BiRh
Band gap: 0 eV

BiMn₂O₅
Band gap: 1.2 eV

Bi₃TiNbO₉
Band gap: 3.1 eV

Cs3Sb0.26Bi1.74Cl9
Band gap: 2.95 eV